Consider CoGeTe, which has a band gap of 0.6 eV.

The band gap of LaCo9Si4 is 0 eV, as it is metallic.

CoGe is a metal (E_g = 0 eV).

Co4Sc5Si10 is metallic, so its band gap is 0 eV.

PtCo is metallic, so its band gap is 0 eV.

Sc3CoC4 has no band gap: it is a metal.